For ScAu, the band gap is zero.

YGeAu has a band gap of 0 eV. It is a metal.

LaAuSb2 is a metal (E_g = 0 eV).

With a band gap of 2.49 eV, BaAu2S2 is a semiconductor.

AsRh is a metallic conductor, and has no band gap.

Chromium arsenide (CrAs) has a band gap of 0 eV. It is a metal.